Table 7. Band gap of some solids
Material	E_g (eV)
BiOBr0.375I0.625	1.76
GdBrH2	2.66
BiSeBr	1.5
Cs2Sn0.25Ti0.75Br6	1.81
Cs2PdBr6	1.6
PbBr2	4.23
AgBr0.75I0.25	2.45
Tl2TeBr6	2.06
Cs2TiBr6	1.8
BiTeBr	0.62